K2TiCu2S4 possesses a forbidden gap of about 2.04 eV. Ti75Nb25 is metallic, so its forbidden gap is 0 eV. What is the forbidden gap of Ni3Th7? It has none, as it is a metal. Ir3Th has a forbidden gap of 0 eV. It is a metal. RhTh is a metal, with no forbidden gap. Another example is ThSeO, with a forbidden gap of 1.65 eV. For ThPS, the forbidden gap is zero. Thorium dicarbide (ThC2) is a metallic conductor, and has no forbidden gap. The forbidden gap of ThBe13 is 0 eV, as it is metallic. The valence and conduction bands of ThTeO are separated by 1.45 eV.